Au is a metallic conductor, and has no gap. With a gap of around 0.9 eV, Ag3AuSe2 is a semiconductor. For V3Au, the gap is zero. NdAl4Ge2Au has a gap of 0 eV. It is a metal.